Measurements on ErGa2Ni (Cmcm, of the Er moments, by magnetisation, on a polycrystal, for Er) yield a Curie temperature of 11 K.
By experiment, one obtains for PrSi2 (I41/amd, by SQUID magnetometry, on a polycrystal) a Curie temperature of 11 K.
Measurements on Gd2AlCo2 (Immm, of the Gd moments, for Gd) yield a Curie temperature of 78 K.
Measurements on AlCuHo (P-62m, of the Ho moments, by magnetometry, for Ho) yield a Curie temperature of 11 K.
Measurements on EuGaPt (Pnma) yield a Curie temperature of 36 K.
By experiment, one obtains for UIr (P21/c) a Curie temperature of 46 K.
Measurements on EuGeAu (Imm2, by magnetic susceptibility) yield a Curie temperature of 34 K.
By experiment, one obtains for TiCo2Sn (Fm-3m, by SQUID magnetometry, on a polycrystal) a Curie temperature of 355 K.
By experiment, one obtains for Al(FeB)2 (Cmmm, from an Arrott plot, on a polycrystal) a Curie temperature of 280 K.
Measurements on Mn3ZnC (Pm-3m, roughly, with a further magnetic transition at 233 K) yield a Curie temperature of 380 K.
Measurements on V6PbO11 (P63mc) yield a Curie temperature of 90 K.
By experiment, one obtains for YbFe2O4 (R-3m, roughly, of the Fe moments, by magnetisation measurements, on a single crystal, for Fe) a Curie temperature of 250 K.
Measurements on UAlRh (P-62m, of the U moments, from modified Arrott plots, on a single crystal, for U) yield a Curie temperature of 26 K.
Measurements on CrSb2 (I4/mcm, roughly) yield a Curie temperature of 160 K.